Values from experiment

- Na2Mn3O7 (P-1, powder): unit cell (experimental) a = 6.604 Å, b = 6.851 Å, c = 7.527 Å
- KMn2Zn3Si12O30 (P6cc): unit cell (experimental) a = 10.52 Å, c = 14.22 Å, 14.20 Å³ per atom
- Th2In (I4/mcm): unit cell (experimental) a = 7.787 Å, c = 6.113 Å
- CoTiSb (F-43m, C1b half-Heusler): unit cell (experimental) a = 5.883 Å
- H10C2N2O5 (P21212): unit cell (experimental) a = 8.017 Å, b = 10.309 Å, c = 3.735 Å, 8.12 Å³ per atom
- SmBe13 (Fm-3c, powder, NaZn13-type cubic, 7 K): unit cell (experimental) a = 10.299 Å
- Nb2Bi2PbO9 (I4/mmm): unit cell (experimental) a = 3.887 Å, c = 25.53 Å, 13.78 Å³ per atom
- Tm2Ni1.78In (P4/mbm, 7.2 K): unit cell (experimental) a = 7.293 Å, c = 3.577 Å